Reported measurements

formula & method & unit cell \\
\hline
ThSi2 (I41/amd) & experiment & a = 4.126 Å, c = 14.346 Å, 20.35 Å³ per atom \\
Ca0.35Fe0.65O (Fm-3m) & experiment & a = 4.466 Å \\
MoH16C6S4N2 (P-1, 293 K) & experiment & 11.08 Å³ per atom \\
Zr0.8519Sc0.1481O1.9259 (P42/nmc, nanostructure) & experiment & c = 5.102 Å \\
YMnO3 (P63cm, polycrystal) & experiment & a = 6.146 Å, c = 11.401 Å \\
ZrGa2 (Cmmm) & experiment & a = 3.994 Å, b = 12.894 Å, c = 4.123 Å, 17.69 Å³ per atom \\
MgCrO4 (C2/m) & experiment & 12.47 Å³ per atom \\
K3NdAs2S8 (C2/c, 180 K) & experiment & 27.57 Å³ per atom \\
Co2Te3O8 (C2/c) & experiment & a = 12.69 Å, b = 5.211 Å, c = 11.632 Å \\
NaUBO5 (Pbcm) & experiment & a = 5.78 Å, b = 10.712 Å, c = 6.862 Å, 13.28 Å³ per atom \\
CoB4O7 (Cmcm) & experiment & c = 5.174 Å \\
K2BH5C4O7 (P212121, 296 K) & experiment & a = 6.497 Å, b = 10.259 Å, c = 13.385 Å, 11.74 Å³ per atom \\
Ca2Pt3Ga (R-3m) & experiment & a = 5.576 Å \\
K3ErCl6 (P21/c) & experiment & 29.79 Å³ per atom \\
K2AgSbS4 (Pnn2) & experiment & a = 10.348 Å, b = 10.522 Å, c = 7.946 Å, 27.04 Å³ per atom \\
PIr2 (Fm-3m) & experiment & a = 5.543 Å, 14.19 Å³ per atom \\
Lu0.1Y0.9VO4 (I41/amd, 295 K) & experiment & c = 6.283 Å \\
LaSI (Pbca, powder, 293 K) & experiment & b = 14.587 Å \\
TiFeH1.94 (Cmmm) & experiment & b = 7.029 Å \\
BaVS3 (P63/mmc, powder, hexagonal, 300 K) & experiment & a = 6.713 Å, c = 5.615 Å \\
EuCu1.75P2 (I4/mmm) & experiment & c = 9.591 Å \\
BaTiO3 (P63/mmc, 6-layer polytype) & experiment & a = 5.722 Å \\
Nd1.6La0.4Zr2O7 (Fd-3m, pyrochlore, 300 K) & experiment & a = 10.7 Å \\
Sr2La(FeO3)3 (P-3c1, 80 K) & experiment & a = 5.482 Å, c = 13.371 Å \\
HoAu3Al7 (R-3c, 295 K) & experiment & c = 20.909 Å \\
Mg2NF (I41/amd) & experiment & a = 4.186 Å, c = 10.042 Å \\
Gd5Si4 (Pnma) & experiment & a = 7.474 Å, b = 14.724 Å, c = 7.736 Å, 23.65 Å³ per atom \\
Cr1.8Mn0.2GaC (P63/mmc) & experiment & a = 2.894 Å, c = 12.609 Å \\
Ba2ErNbO6 (Fm-3m) & experiment & a = 8.41 Å \\
Ni0.2Cu0.8Fe2O4 (Fd-3m) & experiment & a = 8.412 Å \\
Ba2As (I4/mmm) & experiment & a = 5.13 Å, c = 17.36 Å, 38.07 Å³ per atom \\
Ba3Yb2O5Cl2 (I4/mmm, 200 K) & experiment & a = 4.337 Å, c = 24.575 Å \\